For CeRu3Si2, the bandgap is zero.

Mo0.5Ru0.5 is a metallic conductor, and has no bandgap.

The bandgap of LaRu2 is 0 eV, as it is metallic.

The bandgap of YRu4P12 is 0 eV, as it is metallic.

RuB2 is a metal (E_g = 0 eV).

RuS2 possesses a bandgap of 1.3 eV.